Pb0.94Ge0.06Se ($E_g$ = 0.28 eV) is a narrow-gap material.

Strontium metaplumbate possesses a bandgap of 1.76 eV.